The band gap is 1.9 eV for Sm4Se3O4, 4.74 eV for samarium oxide chloride (SmOCl), 2.47 eV for CsCdSmSe3 and 0.7 eV for Si0.046Ge0.945Sn0.009.